{"formula": "Dy11Pd4In9 (Cmmm, powder)", "source": "experimental", "unit cell": "a = 14.489 Å, b = 21.802 Å, c = 3.646 Å"}